Reported measurements

- Ga2O3 (C2/m): elastic constant C35 (experimental) 17.9 GPa
- SiO2 (C2/c): elastic constant C35 (experimental) -39.3 GPa